CuBS2 has a 3.61 eV band gap.

The accepted value for the band gap of Cd12Ge17B8O58 is 4.27 eV.